Experimental results

In the laboratory, CoTiO3 (R-3, ilmenite, in the basal plane, 300 K) shows a static permittivity of 24.
According to lab measurements, CaTa4O11 (P6322, in the basal plane) has a static permittivity of 30.
According to lab measurements, LaGaO3 (Pnma) has a static permittivity of 26.
In the laboratory, Bi0.5Na0.5Ti0.3Zr0.7O3 (Pnma, 295 K) shows a static permittivity of 167.
In the laboratory, YTiO3 (Pnma, orthorhombic GdFeO3-type perovskite, along b, 25 K) shows a static permittivity of 18.
In the laboratory, Al0.7Sc0.3N (P63mc, film, 10 nm, along c) shows a static permittivity of 18.